For tungsten diphosphide (WP₂), the band gap is zero.

Another example is BaCd₂P₂, with a band gap of around 1.46 eV.

The accepted value for the band gap of FeSi₄P₄ is 1.18 eV.

InAs0.66P0.34 is characterized by a band gap of about 0.7 eV.

ZGP (ZnGeP₂) has a 2.2 eV band gap.

The accepted value for the band gap of Li₃GaP₂ is 2.18 eV.